Laboratory data

Researchers measured Tl3SbS3 (R3m, optical spectroscopy) and found that its band gap is 1.78 eV.
Researchers measured Sr0.25Pb1.75GeSe4 (I-43d, optical) and found that its band gap is 1.45 eV.
When AlGa(CuTe2)2 (I-42d) is measured, the band gap is 1.42 eV.
Researchers measured SmHfO2N (Pnma) and found that its band gap is 2.85 eV.
Researchers measured ThO2 (Fm-3m, fluorite) and found that its band gap is 6.0 eV.
When Y0.92Dy0.05K0.03VO4 (I41/amd, optical absorption / diffuse reflectance) is measured, the band gap is 3.63 eV.
Researchers measured Mo0.25W0.75S2 (R3m, nanostructure, 1 layer, scanning tunnelling spectroscopy, 295 K) and found that its band gap is 2.27 eV.
When Zn0.9995Pd0.0005O (P63mc, nanostructure, UV-vis absorption, 295 K) is measured, the band gap is 3.23 eV.
Researchers measured Fe2O3 (R-3c, powder, hematite (alpha), UV-vis diffuse reflectance) and found that its band gap is 2.03 eV.
When Ga2SeTe2 (F-43m, defect zincblende, vacancies without long-range order, optical transmission and reflectance) is measured, the band gap is 1.27 eV.
Researchers measured Ba2YNbO6 (Fm-3m, powder, diffuse reflectance) and found that its band gap is 3.8 eV.
Researchers measured AgAlSe2 (I-42d, powder, diffuse reflectance) and found that its band gap is 2.7 eV.